FeGa2.634Al0.366 has an energy gap of 0.4 eV. What is the energy gap of Ga0.877In0.123As0.112Sb0.888? It is approximately 0.58 eV.